Li4CdGe2S7 (E_g = 3.6 eV) is a wide-gap material.

CdDy2S4 (E_g = 2.5 eV) is a semiconductor.

E_g(NaZrCuS3) = 1.4 eV.

Another example is C18H14N2O2S2, with a band gap of around 2.46 eV.